Li2TeS3 possesses a band gap of 1.95 eV. For LiCu3TiSe4, the band gap is 1.86 eV. Take the band gap of Li3AlP2 to be approximately 2.75 eV. The conduction band of Li3SrMnN3 lies 1.11 eV above its valence band.